Cs3Bi2Br6.75Cl2.25 has a wider band gap (2.67 eV) than CsPbBr1.8Cl1.2 (2.53 eV).